In0.91Ga0.09As is known to have a gap of around 0.47 eV. It takes 1.54 eV to lift an electron across the gap of Ga0.2In0.8P. GaCuO2 (Pna21) exhibits a gap of around 1.47 eV. MnGa4 is metallic, so its gap is 0 eV.